Reported measurements

Ca(HO)2 (P-3m1) | measured | Poisson's ratio 0.23
TiB2 (P6/mmm, 300 K) | measured | Poisson's ratio 0.111
Ti (P63/mmc, 298 K) | measured | Poisson's ratio 0.308
Cu (Fm-3m) | measured | Poisson's ratio 0.363
La0.5Ho2.5NbO7 (C2221, 96.3% dense) | measured | Poisson's ratio 0.263
Ti3Hf2C3N2 (Fm-3m) | measured | Poisson's ratio 0.2
LiBr (Fm-3m, 298 K) | measured | Poisson's ratio 0.256
Tl (P63/mmc, polycrystal, 295 K) | measured | Poisson's ratio 0.45
GaP (F-43m) | measured | Poisson's ratio 0.244
Ga2O3 (C2/m) | measured | Poisson's ratio 0.31
ReB2 (P63/mmc, hexagonal ReB2 type, 295 K) | measured | Poisson's ratio 0.21
C (Fd-3m) | measured | Poisson's ratio 0.069